Table 2. Bandgap of some solids
Material	E_g (eV)
BaTi(PO₄)₂	3.8
Ti0.99Sn0.01O2	3.32
Cs₂TiI₆	1.02
Ti0.993V0.007O2	3.18
LiCu₃TiSe₄	1.86
TiAl	0
V0.3333TiS2	0
TiBe₂	0
Cs₂TiI₂Br₄	1.38
Ti₇₀Nb₃₀	0